Cu6Sn5
Band gap: 0 eV

CuCrSnSe4
Band gap: 0.5 eV

Ge0.825Sn0.175
Band gap: 0.38 eV

Cu2ZnSn0.1Ge0.9S4
Band gap: 2.2 eV

Sn2SbSe2I3
Band gap: 1.22 eV

Tl4Sn5S12
Band gap: 1.51 eV